Ir2Th has a band gap of 0 eV. It is a metal. IrSe2 has a 1.0 eV band gap. Ta3Ir is a metallic conductor, and has no band gap. IrMn3 is a metal (Eg = 0 eV). IrSiZr is a metal (Eg = 0 eV). For Ir3Y, the band gap is zero. UIr is a metal (Eg = 0 eV). CeIr2Si2 is a metallic conductor, and has no band gap. For Be5Ir, the band gap is zero. What is the band gap of Ge5Ir3La2? It has none, as it is a metal.